Gap
- InSb: 0.17 eV
- UPdIn: 0 eV
- InAs: 0.36 eV
- InAs0.76P0.24: 0.61 eV
- In2Ge2O7: 4.43 eV
- In0.99Ga0.01As: 0.41 eV